Ce3Sn7
Band gap: 0 eV

SnO2
Band gap: 3.6 eV

KSnAsS5
Band gap: 2.11 eV

In4SnSe4
Band gap: 1.6 eV